Nickel oxide (E_g = 3.85 eV) is a wide-gap material. E_g(CuTaO3) = 2.23 eV. Take the band gap of ScCuCa0.01O2 to be 3.91 eV. CsLa2Ti2NbO10 possesses a band gap of approximately 3.85 eV. For LaZnAsO, the band gap is 1.5 eV. For yttrium aluminium garnet, E_g = 6.5 eV. The band gap in cadmium metastannate (CdSnO3) amounts to 3.0 eV. How wide is the band gap in cadmium pyrotantalate (Cd2Ta2O7)? It's about 3.35 eV. The band gap in lithium carbonate amounts to 7.5 eV. The band gap of Cs2HgSe2(H2O)2 is approximately 2.4 eV.